MoC0.5 has no band gap: it is a metal.

$E_g$(MgMoO4) = 4.97 eV.

Take the band gap of CdMoTeO6 to be 3.59 eV.

Ga2Mo2C is a metal, with no band gap.